The bandgap is 1.6 eV for Pb9As4S15, 1.85 eV for Sr2F2Bi0.667S2, 3.7 eV for ZnLu2S4, 2.37 eV for PbGa2GeS6, 2.1 eV for GdScS3, 2.8 eV for Dy3GaS6, 2.0 eV for LiEuAsS3, 3.57 eV for Na6Si3S8O, 1.22 eV for Pb0.8Sn0.2S and 3.1 eV for Li2SrSnS4.